Some typical values of the band gap are 2.88 eV for Cs3Sb1.86Bi0.14Cl9, 2.41 eV for CsPbBr2.4Cl0.6, 2.04 eV for cesium antimony iodide (Cs₃Sb₂I₉), 2.45 eV for Cs₂Cd₃Te₄, 2.08 eV for Cs₂Ga₂Se₅ and 2.16 eV for cesium chloroplatinate (Cs₂PtCl₆).